Some typical values of the bandgap are 0.19 eV for As0.41P0.59 and 2.21 eV for ZnP2 (P41212).